Gap
- C₈H₆Cl₂N₂: 3.8 eV
- Ti₂AlN: 0 eV
- BeGeN₂: 4.9 eV
- Zn0.24Ga0.76N0.76O0.24: 2.78 eV
- CoC₂(SN)₂: 3.2 eV
- trilithium nitride (Li₃N): 2.2 eV